Take the band gap of Sr₂ScO₃CuSe to be approximately 2.95 eV. The band gap of Ca₂V₂O₇ (2.67 eV) is narrower than that of Lu0.5Er0.5VO4 (3.68 eV). E_g(Sr₂MgMoO₆) = 2.7 eV. Sr₂MnGe₂O₇ (E_g = 3.5 eV) is a wide-gap material. For GeO₂ (rutile), the band gap is 4.68 eV.